Uranium trialuminide (UAl3) is metallic, so its energy gap is 0 eV. U2SnRh2 is metallic, so its energy gap is 0 eV. UPt2 is a metal, with no energy gap. Pt2SnU2 has an energy gap of 0 eV. It is a metal. U3Bi4Ni3 exhibits an energy gap of about 0.1 eV. UB2C is metallic, so its energy gap is 0 eV. U3Sb4Rh3 is a metal, with no energy gap. UIn3 is a metallic conductor, and has no energy gap. What is the energy gap of UAsSe? It has none, as it is a metal. UTl3 is a metallic conductor, and has no energy gap.